{"formula": "ZnSO11H14 (P212121, powder, at 589 nm, middle principal value)", "source": "experimental", "refractive index": 1.48}
{"formula": "N2H12CuBr4O2 (P42/mnm, powder, at 589 nm, along c)", "source": "experimental", "refractive index": 1.725}
{"formula": "SrFBr (P4/nmm, powder, at 589 nm, along c)", "source": "experimental", "refractive index": 1.711}
{"formula": "K2Mg2S3O12 (P213, at 589 nm)", "source": "experimental", "refractive index": 1.534}
{"formula": "KReO4 (I41/a, powder, at 589 nm, in the basal plane)", "source": "experimental", "refractive index": 1.645}
{"formula": "Ca0.98Sr0.03Mg0.98Fe0.01P0.98O4.04H0.1F0.93 (C2/c, at 589 nm, middle principal value)", "source": "experimental", "refractive index": 1.595}
{"formula": "CsF (Fm-3m, at 589.3 nm)", "source": "experimental", "refractive index": 1.478}
{"formula": "TeO2 (P43212, at 1060 nm, in the basal plane, 273 K)", "source": "experimental", "refractive index": 2.2039}